The bandgap of CeCoIn5 is 0 eV, as it is metallic.

Another example is In8S2.82Te12.18, with a bandgap of 1.12 eV.

CsInSe2 has a bandgap of about 2.81 eV.

Consider In4Te3, which has a bandgap of 0.48 eV.